The accepted value for the band gap of Cu6GeWSe8 is approximately 1.59 eV. It takes about 0.95 eV to lift an electron across the band gap of RbCuZrSe3. What is the band gap of Cu3BiS3? It is 1.2 eV. Ca2Cu6P5 is metallic, so its band gap is 0 eV. The band gap of SrNdCuS3 is around 1.94 eV. CuCo2S4 has no band gap: it is a metal. Cu0.68Ga0.64Ge0.35S2 has a band gap of about 2.3 eV. Consider CuNi(CN)4, which has a band gap of 2.7 eV. The conduction band of CuTlTe2 lies approximately 0.9 eV above its valence band. Nb0.78Ta0.22CuO3 is known to have a band gap of around 1.97 eV.